Some typical values of the band gap are 6.0 eV for NaAl₁₁O₁₇ and 4.3 eV for La₂TeO₆.